Table 2. Band gap of some solids
Material	Eg (eV)
Pd4Se	0
K2Zn3Se4	3.0